What is the band gap of CuCo2S4? It has none, as it is a metal. Take the band gap of Pb10Ag3Sb11S28 to be around 1.39 eV. The band gap of BaHf0.331Zr0.669S3 is 1.88 eV. The band gap of Cu2GeS3 is about 1.59 eV.